Band gap
- TaIrSn: 2.4 eV
- CaTa₂O₆: 4.0 eV